LaFS0.25Se0.75 has a 2.28 eV band gap. The conduction band of GaSe0.32Te0.68 lies 1.77 eV above its valence band.